Table 8. Band gap of some solids
Material	E_g (eV)
Ba₂CdTeO₆	3.3
BaMn₂Sb₂	0.41
Ba₂SnS₅	2.38
Ba₂ZnS₃	3.18
Ba₃Y₄O₉	5.59
BaSF	2.7
BGGS	3.26
Ag₂BaSnSe₄	1.42
Ba0.928Ca0.072Si2	1.17
Ba0.35Sr0.65Si2	1.15